Laboratory data

formula	Young's modulus (experimental) [GPa]
Y2Si2O7 (C2/m, ceramic, beta (type C), 300 K)	188